Laboratory data

Researchers measured Ti2AlC0.44N0.44 (P63/mmc) and found that its unit cell is a = 3.022 Å, c = 13.615 Å. When HfSe3 (P21/m, powder, 295 K) is measured, the unit cell is b = 3.716 Å. Researchers measured LuMg (Pm-3m) and found that its unit cell is a = 3.7 Å, 25.33 Å³ per atom. Researchers measured AsS (C2/c) and found that its unit cell is 25.38 Å³ per atom. When H7C3N2 (C2/c, 120 K) is measured, the unit cell is 8.75 Å³ per atom. Researchers measured NaSbS2 (C2/c, powder, monoclinic) and found that its unit cell is a = 8.249 Å, b = 8.278 Å, c = 6.851 Å. When Sr3MoN4 (C2/c, 293 K) is measured, the unit cell is 18.70 Å³ per atom. Researchers measured V0.8Cr1.2GaC (P63/mmc, 295 K) and found that its unit cell is a = 2.909 Å, c = 12.717 Å.